Table 6. Gap of some solids
Material	$E_g$ (eV)
Li₃AlP₂	2.75
LiGaGe₂Se₆	2.64
LiSrAlF₆	10.4
Li₂MnSn₃S₈	1.28